For LaGaO3, Eg = 4.4 eV.

Y2Mo4O15 has a 3.5 eV band gap.

SbTaO4 is a wide-gap material with a band gap of 3.7 eV.

Take the band gap of CaLa4Ti4O15 to be 3.79 eV.